The band gap is 0 eV for CsFe2As2, 4.0 eV for As2O3, 1.83 eV for MgSiAs2, 0.1 eV for CeRu4As12, 1.8 eV for Cs3BAs2 and 1.8 eV for K7TaAs4.